Hg3Te2Cl2's band gap is about 2.63 eV. With a band gap of 3.26 eV, Hg3Bi2S2Cl8 is a wide-gap material. HgIn2Te4 is characterized by a band gap of 0.86 eV. HgBi2S4's band gap is 1.41 eV. The band gap of Hg2GeSe4 is 1.17 eV. For SrHgSnS4, Eg = 2.72 eV.